For Ho₂Al₃Si₂, the band gap is zero.

What is the band gap of CaAlSi? It has none, as it is a metal.